Zn5In2S8
Band gap: 2.84 eV

Li2CoSn3S8
Band gap: 1.36 eV

Co9S8
Band gap: 0 eV

Cu2BaSnSe2S2
Band gap: 1.63 eV

Cu2BaSnS4
Band gap: 1.95 eV

InSb2S4Cl
Band gap: 1.8 eV

In6S7
Band gap: 0.64 eV

Cu2ZnSiS4
Band gap: 3.04 eV

Cu0.65Ga0.615Ge0.375S2
Band gap: 2.36 eV

Al2Ag2Bi2S3Cl8
Band gap: 2.2 eV